Sc5Si3 has a band gap of 0 eV. It is a metal.

What is the band gap of scandium(III) phosphate? It is around 7.2 eV.

For Lu0.5Sc0.5FeO3, the band gap is 1.75 eV.

HgSb4S8 is a semiconductor with a band gap of about 1.68 eV.